Ba3Sc0.5In1.5O5Cu2S2 is a semiconductor with a bandgap of 2.09 eV. ScNiSb is known to have a bandgap of 0.38 eV. PrRu4Sb12 is a metallic conductor, and has no bandgap. The valence and conduction bands of Mg3Sb1.5Bi0.5 are separated by 0.28 eV. InSb2S4Cl is known to have a bandgap of approximately 1.8 eV. How wide is the bandgap in ScPdSb? It's 0.23 eV. Another example is Sr3SbN, with a bandgap of around 1.15 eV. The bandgap of EuZn2Sb2 is 0.45 eV. Take the bandgap of AgSbO3 (ilmenite) to be 2.4 eV. The valence and conduction bands of NaSbSe2 are separated by around 1.3 eV.